Measured properties

When TaCl4 (C2/m) is measured, the unit cell is a = 11.898 Å, b = 6.775 Å, c = 8.145 Å.

When C9H14Br (P-1, 173 K) is measured, the unit cell is 9.23 Å³ per atom.